compound & method & magnetic order \\
\hline
LiNiPO4 (Pnma, olivine, orthorhombic) & experiment & antiferromagnetic \\
Nd2Zr2O7 (Fd-3m, cubic pyrochlore) & experiment & antiferromagnetic \\
DySiIr (Pnma, by magnetic measurements, on a polycrystal, at low temperature) & experiment & antiferromagnetic \\
HoInMg (P-62m, by magnetic susceptibility, at low temperature) & experiment & antiferromagnetic \\
Pr2Rh3Ge5 (Ibam, down to 0.5 K, from the heat capacity, on a polycrystal) & experiment & none \\